composition	unit cell (lab-measured)
Al0.05Ti0.3167V0.3167Nb0.3167H1.84 (Fm-3m, fcc dihydride, CaF2-type)	a = 4.418 Å
YNi0.57Sb2 (P4/nmm)	a = 4.289 Å, c = 9.299 Å
C5H10N2O6 (P21, 80 K)	a = 6.641 Å, b = 6.916 Å, c = 9.05 Å
Na2MnH4(SO5)2 (P21/c)	a = 5.824 Å, b = 12.999 Å, c = 5.497 Å
Ni0.7Fe0.3Al2O4 (Fd-3m)	a = 8.073 Å
Ni2Mn1.4In0.6 (Pm-3m, B2 disordered cubic, 300 K)	a = 3.019 Å
MgInGaO4 (R-3m)	a = 3.304 Å, c = 25.805 Å
Ce0.8Nd0.2B6 (Pm-3m, 8.1 K)	a = 4.147 Å
Na2Mn3O7 (P-1, powder)	a = 6.604 Å, b = 6.851 Å, c = 7.527 Å
Na3As7 (P21/c, 293 K)	27.23 Å³ per atom
Ca2BN2Cl (Pnma)	a = 11.667 Å, b = 3.903 Å, c = 8.998 Å
C2H3O (P-1, 296 K)	8.83 Å³ per atom
Br (Cmce, 123 K)	a = 6.67 Å, b = 4.48 Å, c = 8.72 Å, 32.57 Å³ per atom
CdRe2H16C4S4N8O8 (P21/c, 292 K)	12.25 Å³ per atom
Ba4As2.60 (I-43d)	a = 9.973 Å
MgBr2 (P-3m1, powder)	a = 3.81 Å, c = 6.26 Å